CsBiGeS₄'s energy gap is around 2.28 eV. The energy gap of Ag₂BaSiS₄ (2.2 eV) is narrower than that of Na₂SrSnS₄ (3.12 eV). Tl₃AsS₄ is a semiconductor with an energy gap of 1.8 eV. For Mg(ScS₂)₂, the energy gap is about 3.0 eV. For Re₆S₈Br₂, the energy gap is 1.7 eV. KEuGeS₄ is a semiconductor with an energy gap of around 1.71 eV. The valence and conduction bands of Ag₂CdSiS₄ are separated by about 2.56 eV. SrZnSnS₄ exhibits an energy gap of 2.83 eV. Na₂SrGeS₄ possesses an energy gap of around 3.8 eV.